Take the band gap of In(PO3)3 to be 5.6 eV. ScV0.5P0.5O4 has a band gap of about 3.46 eV. Consider K2Ce(PO4)2, which has a band gap of 2.46 eV. The band gap in Ag5P(S2Cl)2 amounts to about 2.71 eV. Another example is Ag3PS4, with a band gap of approximately 2.43 eV. NaGe3P3 is characterized by a band gap of 2.06 eV. The band gap of CeORuP is 0 eV, as it is metallic. RuPAs possesses a band gap of 0.8 eV. E_g(MnP4 (C2/c)) = 0.28 eV. Consider Cd3P2, which has a band gap of 0.55 eV.